| Crystal | Band gap (eV) |
|---|---|
| SnWO4 (α) | 1.7 |
| Cu3V2O8 | 2.0 |
| Li2Ti6O13 | 3.52 |
| CeScO3 | 2.91 |